For lanthanum oxybromide, the energy gap is 5.35 eV. LaRhSi2 is metallic, so its energy gap is 0 eV. AlLa3 is a metal (E_g = 0 eV). BaLa2Ti3O10 has a 3.33 eV energy gap. Consider lanthanum oxyiodide (LaOI), which has an energy gap of 4.82 eV. The energy gap of LaZn3P3 is 0.4 eV. Consider BaLa2ZnO5, which has an energy gap of 4.7 eV. LiLa3GeS7 exhibits an energy gap of approximately 3.02 eV. Consider lanthanum rhodate (LaRhO3), which has an energy gap of 1.6 eV. La4Re6O19 is metallic, so its energy gap is 0 eV.